Table 9. Forbidden gap of some solids
Material	E_g (eV)
zinc antimonate	3.38
Ba3Y4O9	5.59
thulium vanadate (TmVO4)	3.7
Ba3In2O6	2.8
strontium oxide	5.8
Na2H3C3N3O4	5.06
Sr2ZnCu2(SO)2	2.7
K3Ta3B2O12	4.0
Nd2SO2	4.28
Ba3Sc0.5In1.5O5Cu2S2	2.09